Band gap
- InCuSnS4: 1.52 eV
- Pb4SCl6: 2.5 eV
- K2Zn3S4: 3.7 eV
- Cs2ZnGe3S8: 3.32 eV
- Cs4GeP4S12: 3.1 eV
- Nb2PdS5: 0 eV
- Sn4Se3S: 0.94 eV
- Pb2GeS4: 2.29 eV
- LaErS3: 1.6 eV
- La5Cu6.33O4S7: 2.0 eV